Eg(PrO2) = 2.0 eV.

The band gap of Li2MnO3 (2.17 eV) is narrower than that of Ba0.75Sr1.25ZnWO6 (3.58 eV).

BiOF is characterized by a band gap of around 3.6 eV.

The band gap of MgTi2(PO5)2 (3.37 eV) is narrower than that of SrB4O7 (10.33 eV).